ThB
Band gap: 0 eV

YB2
Band gap: 0 eV

Cd12Ge17B8O58
Band gap: 4.27 eV

UB4
Band gap: 0 eV